The band gap is 0 eV for BiCu, 0.2 eV for PbBi2Te4, 1.69 eV for CeV2BiO8, 0 eV for BiPdSe, 0.2 eV for Bi2Te1.584S1.416, 2.75 eV for Bi2Sn2O7, 0 eV for Bi2K, 0 eV for Sr0.5Rb0.5BiO3, 0.22 eV for Bi2Te2S and 0.4 eV for TlBiS2.